$E_g$(Rb1.56Ni0.78Ti7.22O16) = 2.45 eV. Another example is BaNb2P2O11, with an energy gap of 3.55 eV. Rubidium molybdenyl iodate and Ba2CdTeO6 have energy gaps of 3.1 and 3.3 eV, respectively.